Consider Cu2GeS1.8Se1.2, which has a gap of 1.43 eV. Strontium thiogallate is a wide-gap material whose gap is about 4.4 eV. What is the gap of TlTaS₃? It is around 0.78 eV. For thallium monosulfide (TlS), the gap is approximately 0.9 eV. It takes around 3.2 eV to lift an electron across the gap of Cu₂MgSiS₄. Zr0.2Ti0.8S3 is a semiconductor. Its gap is 1.19 eV. Going from RbZnAgS₂ to LiLaSiS₄, the gap rises from 2.05 eV to 3.71 eV. With a gap of approximately 2.91 eV, Ba₄Ge₃S₉Cl₂ is a semiconductor. What is the gap of AgIn₅S₈? It is about 1.8 eV.